| Compound | Forbidden gap (eV) |
|---|---|
| InMo3Se3 | 0 |
| MoC0.5B0.5 | 0 |
| Mo6S6Br2 | 0 |
| Mo6S3Br6 | 1.64 |
| Sr2MgMoO6 | 2.7 |
| Ag2Mo3Te3O16 | 2.85 |